Measured properties

formula	value (experimental) [cm2/(V s)]
WS2 (P63/mmc, Hall): Approximate in-plane Hall mobility of single-crystal WS2 compressed into its isostructural metallic region (above about 22 GPa, measured up to about 35 GPa); pressure lowers it to this from about 240 cm2/(V s) in the semiconducting region at lower pressure. The text gives no exact pressure or temperature for the value	60
Cu2O (Pn-3m, polycrystal, Hall, 300 K): Room-temperature Hall mobility of holes in polycrystalline Cu2O doped with 20 ppm Cr relative to Cu; unchanged from the 90 cm2/(V s) of undoped Cu2O made the same way	90